Measured properties

## P (Cmce): Rate at which the direct band gap of bulk black phosphorus falls with hydrostatic pressure (-dEg/dP; positive means the gap narrows), linear up to gap closure near 1.8 GPa
Measured results
value: 0.19 eV/GPa

## GaSe (P-6m2, epsilon (2H) layered polytype): indirect absorption edge
Measured results
value: -0.11 eV/GPa